Laboratory data

- Cs2MnP2Se6 (P21/c, powder, diffuse reflectance, 295 K): band gap (measured) 2.19 eV